For NbBe₂, the bandgap is zero.

Nb₃Te₄ is a metal, with no bandgap.

Pb₂NbO₂(SeO₃)₂Cl is a wide-gap material. Its bandgap is 3.67 eV.

What is the bandgap of La3Ga5.5Nb0.5O14? It is 3.95 eV.